The band gap of Pd2Sn is 0 eV, as it is metallic. La3Pd4Si4 is a metallic conductor, and has no band gap. Pd5B2 has no band gap: it is a metal. Pd3Sn2 has no band gap: it is a metal. As3Pd5 has no band gap: it is a metal. For Y2PdGe3, the band gap is zero. Pd2YSn has a band gap of 0 eV. It is a metal. SrPd2Ge2 is a metal (Eg = 0 eV). SrPd2P2 is a metal (Eg = 0 eV). Cs2PdBr6 (Eg = 1.6 eV) is a semiconductor.